AgGaO2 (β)
Band gap: 2.18 eV

AgGa0.5In0.5Se2
Band gap: 1.4 eV

KAgPSe3
Band gap: 2.39 eV

AgMnO2
Band gap: 1.43 eV

Ag7PbP3S12
Band gap: 2.09 eV

Ag2BaSiS4
Band gap: 2.2 eV

AgTh2
Band gap: 0 eV

AgRhO2
Band gap: 1.7 eV

YbAgGe
Band gap: 0 eV

Cs2AgF4
Band gap: 2.2 eV